Some typical values of the energy gap are 2.3 eV for KBiP₂S₆, 0 eV for KC₈, 2.35 eV for (K₃I)SmB₁₂(GaS₄)₃ and 8.0 eV for KClO₃.